Ba4Ga4SnSe12 is a semiconductor with a gap of 2.16 eV. For Pb0.97Sn0.03Se, E_g = 0.24 eV. The gap in SnS1.74Se0.26 amounts to 1.92 eV. LaNiSn has no gap: it is a metal.